Cs2SnCl5.77Br0.23 exhibits a band gap of around 4.63 eV. E_g(Ga2Sn2S5) = 2.14 eV. Cs2Sn2S6 is known to have a band gap of 2.44 eV. Hafnium nickel stannide (HfNiSn) has a 0.49 eV band gap.